CeSn₃ is a metallic conductor, and has no bandgap.

For Ce₅Rh₄, the bandgap is zero.

The accepted value for the bandgap of CeFe₂Al₁₀ is about 0.06 eV.

Consider Ce₂SiS₅, which has a bandgap of 2.34 eV.

CePt₃Si is metallic, so its bandgap is 0 eV.

For cerium nitride, the bandgap is zero.

It takes 3.25 eV to lift an electron across the bandgap of cerium orthoniobate.

Take the bandgap of CeRu₄P₁₂ to be about 0.08 eV.

CeZn has a bandgap of 0 eV. It is a metal.

What is the bandgap of Ce₃In? It has none, as it is a metal.